Band gap
- KI: 6.2 eV
- CsInSn₂S₆: 2.47 eV
- Ga0.8In1.2Se3: 2.19 eV
- Ga0.878In0.122As0.113Sb0.887: 0.58 eV
- Na0.75Cu0.25In5S8: 1.85 eV
- CuInSe₂: 1.02 eV
- AgInGeSe₄: 1.58 eV
- SrIr₄In₂Ge₄: 0.25 eV
- InI₃ (P21/c): 2.71 eV
- Ti₂In₅: 0 eV